Bandgap
- Na2HC3N3O3: 5.06 eV
- Ba1.8H2.6I: 3.1 eV
- NaH3(SeO3)2: 4.95 eV
- C26H16: 1.4 eV